Table 8. Energy gap of some solids
Material	$E_g$ (eV)
B₄Ru₄Y	0
B₆Si	0.5
BiB₂O₄F	4.43
SnB₂O₃F₂	5.1